With a band gap of approximately 0.3 eV, BaTiS3 is a narrow-gap material.

Ba0.928Ca0.072Si2 is a semiconductor whose band gap is 1.17 eV.